For Hg3Mg5, the bandgap is zero.

Hg3AsSe4I exhibits a bandgap of 2.13 eV.

The bandgap of Hg0.316Cd0.684Se is about 1.03 eV.

Another example is Cd4HgTe5, with a bandgap of 1.05 eV.